Reported measurements

| compound | unit cell, measured |
|---|---|
| La0.3Gd0.7 (R-3m, 9-layer polytype) | a = 3.662 Å, c = 26.471 Å |
| NH5Hg3C3OCl7 (P-1, 200 K) | 18.87 Å³ per atom |
| C8H12N8O5 (P-1, 265 K) | a = 8.196 Å, b = 8.378 Å, c = 9.799 Å |
| EuAuSb (P63/mmc) | a = 4.669 Å, c = 8.486 Å |
| SmSrCoFeO6 (Pnma, powder, orthorhombic disordered double perovskite, 300 K) | a = 5.398 Å, b = 7.633 Å, c = 5.433 Å |
| BaGe2 (I41/amd) | a = 4.755 Å, c = 14.731 Å, 27.76 Å³ per atom |
| YCd3 (Fm-3m) | a = 7.412 Å, 25.45 Å³ per atom |
| C2H9B5N (C2/c, 95 K) | 8.90 Å³ per atom |
| CF (I41/a, 125 K) | a = 8.623 Å, c = 21.73 Å, 12.62 Å³ per atom |
| Na2CO3 (C2/m) | a = 8.905 Å, b = 5.237 Å, c = 6.045 Å |
| AlFe0.6Cu0.4 (Pm-3m) | a = 2.925 Å |
| FeAs2 (Pnnm) | a = 5.301 Å, b = 5.986 Å, c = 2.882 Å, 15.24 Å³ per atom |
| HoTaO4 (C2/c, powder) | c = 5.055 Å |
| Tb2Be2GeO7 (P-421m, powder, 295 K) | c = 4.833 Å |
| NiCoCr (Fm-3m) | a = 3.559 Å |
| W0.96Mo0.04B2 (P63/mmc) | a = 2.987 Å, c = 13.897 Å |
| KFeB4O6F3 (P21/c, 298 K) | 10.12 Å³ per atom |
| Nd3ONSe2 (C2/m) | a = 24.404 Å, b = 4.015 Å, c = 9.44 Å |
| CuPH8C3NO3F2 (P21/c, 120 K) | 9.35 Å³ per atom |
| C12H12Cl2CuN8O8 (C2/m, 296 K) | 10.77 Å³ per atom |
| ZnPH5CNO4 (C2/c, 293 K) | 9.42 Å³ per atom |
| CaPd3O4 (Pm-3n) | a = 5.747 Å, 11.86 Å³ per atom |
| AgRuF6 (Ia-3) | a = 9.653 Å |
| Eu6Mo10O39 (C2/c) | 14.86 Å³ per atom |
| Cu12Sb4S13 (I-43m, 295 K) | a = 10.329 Å, 19.00 Å³ per atom |
| CaSe2O5 (Pbca) | a = 6.492 Å, b = 14.521 Å, c = 10.17 Å, 14.98 Å³ per atom |
| Re0.9Ru0.1 (P63/mmc) | a = 2.753 Å, c = 4.432 Å |
| Ti (P63/mmc, polycrystal) | a = 2.949 Å, c = 4.683 Å |
| NaB5H5 (P21/c, 2 K) | 10.04 Å³ per atom |
| SrTmCuTe3 (Cmcm, 293 K) | a = 4.32 Å |
| Pb3C4O3N18H4 (Cc, 296 K) | 12.19 Å³ per atom |
| Na5ErW4O16 (I41/a, 300 K) | a = 11.426 Å, c = 11.324 Å, 14.21 Å³ per atom |